Potassium iodoplatinate has a wider band gap (1.36 eV) than KPbBiSe3 (0.58 eV). K2Ag2Sn2S6 possesses a band gap of approximately 2.43 eV. K2Sn2S5 is known to have a band gap of 2.36 eV.